Values from experiment

Sn (I41/amd, film, 1 K): Relative shift with hydrostatic pressure, d ln(ω)/dP, of the highest singularity, at 17.4 meV, in the phonon spectrum of β-Sn, between 0 and about 10 kbar at 1 K (positive means stiffening on compression; uncertainty about 20%) by measurement -> value 4 1e-6 1/bar